| Compound | Band gap (eV) |
|---|---|
| SiSbTe3 | 0.6 |
| SmTe | 0.63 |
| PtBiTe | 0 |
| Bi2Te3 | 0.15 |
| MnZnTe2 | 2.0 |
| NaScTe2 | 1.2 |